When RbCuZrSe3 (Cmcm, diffuse reflectance) is measured, the band gap is 0.95 eV.
When Ba2ThCu2S5 (C2/m, single-crystal optical measurement) is measured, the band gap is 1.86 eV.
Researchers measured Al2O3 (R-3c, at an unstated temperature, by vacuum ultraviolet spectroscopy) and found that its band gap is 9.57 eV.
When Pb0.724Sr0.276Se (Fm-3m, spectroscopic ellipsometry, 300 K) is measured, the band gap is 1.06 eV.